Band gap
- stannous bromide: 3.4 eV
- bismuth monobromide (BiBr): 0.22 eV